UCo₂ is metallic, so its band gap is 0 eV. What is the band gap of U₃Ni₃Sb₄? It is around 0.27 eV. UPt₂Si₂ is metallic, so its band gap is 0 eV. UO₂ has a band gap of around 2.1 eV. UPtGa has no band gap: it is a metal. UIr₃B₂ has no band gap: it is a metal. USi₃ has no band gap: it is a metal. UAl₂ is metallic, so its band gap is 0 eV. UIr is metallic, so its band gap is 0 eV. UPt₂Ge₂ has a band gap of 0 eV. It is a metal.